Measured properties

In the laboratory, Y0.9Gd0.1Fe2H4.8 (Pmn21, powder, O, orthorhombic distorted C15 hydride, 300 K) shows a unit cell of a = 5.44 Å, b = 5.85 Å, c = 8.09 Å. In the laboratory, Ti0.84Zr0.22Al0.94 (P4/mmm) shows a unit cell of c = 4.09 Å. According to lab measurements, Gd2SnS5 (Pbam, 293 K) has a unit cell of a = 7.73 Å, b = 11.29 Å, c = 3.82 Å, 20.9 Å³ per atom. In the laboratory, LiMo3O9 (P-1) shows a unit cell of 13.3 Å³ per atom. According to lab measurements, NbIr (P4/mmm) has a unit cell of a = 2.85 Å, c = 3.86 Å, 15.7 Å³ per atom. According to lab measurements, Pb3O2Cl1.09Br0.91 (Pnma) has a unit cell of a = 11.92 Å, b = 5.82 Å, c = 9.66 Å. According to lab measurements, Zn2Mo3O8 (P63mc, powder, hexagonal layered Mo3O8 type) has a unit cell of a = 5.78 Å. According to lab measurements, FeNiSb4 (Pnnm) has a unit cell of a = 5.64 Å, b = 6.44 Å, c = 3.39 Å. According to lab measurements, CsVF4 (Pmmn, 295 K) has a unit cell of a = 7.77 Å, b = 7.77 Å, c = 6.57 Å. In the laboratory, HfTiO4 (Pbcn, ceramic, columbite-type (alpha-PbO2), disordered cations, 300 K) shows a unit cell of a = 4.75 Å, b = 5.56 Å, c = 5.04 Å. According to lab measurements, CeRh2Si2 (I4/mmm, ThCr2Si2-type tetragonal) has a unit cell of a = 4.09 Å, c = 10.18 Å. In the laboratory, Cu0.1Zn0.9Cr2S4 (Fd-3m) shows a unit cell of a = 9.98 Å. According to lab measurements, FeSe (P4/nmm, powder, 300 K) has a unit cell of a = 3.77 Å, c = 5.52 Å. In the laboratory, Al4SiC4 (P63mc, hexagonal wurtzite-type Al4SiC4) shows a unit cell of a = 3.28 Å, c = 21.7 Å. In the laboratory, Cd0.88Mg0.12Te (F-43m) shows a unit cell of a = 6.48 Å. According to lab measurements, H8C5S2N2O5F6 (P212121, 100 K) has a unit cell of a = 9.03 Å, b = 11.46 Å, c = 12.36 Å, 11.4 Å³ per atom. In the laboratory, EuCo2Si2 (I4/mmm, powder, 30 K) shows a unit cell of a = 3.91 Å, c = 9.83 Å. In the laboratory, BaV2Co2O8 (I41/acd) shows a unit cell of a = 12.44 Å, c = 8.42 Å, 12.5 Å³ per atom. According to lab measurements, GeP2H16C6Br2 (C2/c, 120 K) has a unit cell of 11.4 Å³ per atom. In the laboratory, CSNOF5 (P-1) shows a unit cell of 13.4 Å³ per atom. In the laboratory, CoPS3 (C2/m, monoclinic layered, 160 K) shows a unit cell of a = 5.89 Å, b = 10.19 Å. In the laboratory, SrRu2As2 (I4/mmm, powder, ThCr2Si2-type tetragonal) shows a unit cell of a = 4.17 Å, c = 11.18 Å. In the laboratory, C16H18Cl2N2OZn (P-1, 293 K) shows a unit cell of a = 7.9 Å, b = 8.03 Å, c = 15.01 Å. In the laboratory, Li2Eu1.214K0.786Ta3O10 (I4/mmm, 293 K) shows a unit cell of a = 3.95 Å, c = 26.13 Å.